BiAgOS
Energy gap: 1.5 eV

YBi
Energy gap: 0 eV

AgBi2
Energy gap: 0 eV

LiBiO3
Energy gap: 1.63 eV